Calcium telluride has a bandgap of about 4.1 eV.

The bandgap of CaMnBi2 is 0 eV, as it is metallic.

Ca2.5Sr0.5Ti2O7 is known to have a bandgap of about 3.9 eV.

Sr2CaWO6 has a 3.6 eV bandgap.

Consider Li3CaMnN3, which has a bandgap of about 1.19 eV.

CaAl2Si2 has a bandgap of 0 eV. It is a metal.